The accepted value for the band gap of (NH4)2PtI6 is 1.36 eV.

CuI has a 3.0 eV band gap.

CsSnI2Br is a semiconductor with a band gap of 1.4 eV.

Consider ZnI2, which has a band gap of 4.75 eV.